Some typical values of the band gap are 1.11 eV for Li₃SrMnN₃ and 1.6 eV for Sr(ZnN)₂.